CsSnI2Br is known to have a band gap of 1.4 eV.

Lanthanum(III) iodide is characterized by a band gap of around 3.3 eV.